| Compound | $E_g$ (eV) |
|---|---|
| AgSb0.3Bi2.7S5 | 0.6 |
| Cu0.645Ga0.615Ge0.38S2 | 2.28 |
| RbSnAsS5 | 2.07 |
| Mo6S6Br2 | 0 |
| CuGaSSe | 2.08 |
| LaBiSSeO | 0.5 |